Some typical values of the band gap are 1.26 eV for CuInGeSe₄, 1.2 eV for CuTe₂Br, 1.27 eV for Cu2ZnSnS1.84Se2.16 and 2.28 eV for Cu0.665Ga0.635Ge0.36S2.